Experimental results

[lab-measured] KFeS2 (C2/c, powder): unit cell = a = 7.092 Å, b = 11.348 Å, c = 5.398 Å
[lab-measured] Sr1.05Eu0.95GeSe4 (P21): unit cell = a = 6.982 Å, b = 7.092 Å, c = 8.458 Å
[lab-measured] La4CdPt (F-43m, powder): unit cell = a = 14.421 Å
[lab-measured] H4C3N (P21/c, 20 K): unit cell = 9.10 Å³ per atom
[lab-measured] Ni0.7Zn0.3Fe2O4 (Fd-3m): unit cell = a = 8.37 Å
[lab-measured] FePt0.7Ni0.3 (P4/mmm): unit cell = c = 3.692 Å
[lab-measured] AlFe0.6Cu0.4 (Pm-3m): unit cell = a = 2.925 Å
[lab-measured] NaHg2IO2 (P6222): unit cell = a = 6.667 Å, c = 10.054 Å, 21.50 Å³ per atom
[lab-measured] RbGaBP2HO9 (P21/c, 295 K): unit cell = 12.10 Å³ per atom
[lab-measured] Nd2Si3Rh (P63/mmc): unit cell = a = 8.186 Å, c = 8.272 Å
[lab-measured] LaI3 (Cmcm, powder): unit cell = b = 14.01 Å
[lab-measured] BaZnPb (P63/mmc): unit cell = a = 4.801 Å, c = 9.722 Å, 32.34 Å³ per atom